{"formula": "Ca0.4Zr0.4Dy1.2Ti2O7 (Fd-3m, cubic pyrochlore)", "source": "lab-measured", "unit cell": "a = 10.1 Å"}
{"formula": "CdAu (Pmma)", "source": "lab-measured", "unit cell": "a = 4.77 Å, b = 3.15 Å, c = 4.86 Å"}